The bandgap of Zn3Ga2Te6 (1.53 eV) is narrower than that of dirubidium telluride (3.3 eV).

Another example is tellurium(IV) oxide, with a bandgap of 3.8 eV.

The valence and conduction bands of MnCdTe2 are separated by about 2.1 eV.

The bandgap of RuSb2Te is 1.2 eV.

For tellurium (Te), the bandgap is around 0.33 eV.

Ytterbium telluride has a bandgap of around 1.8 eV.

Copper ditelluride is a metallic conductor, and has no bandgap.

The accepted value for the bandgap of silver telluride (Ag2Te) is around 0.06 eV.

Ge30P16Te8 ($E_g$ = 0.62 eV) is a semiconductor.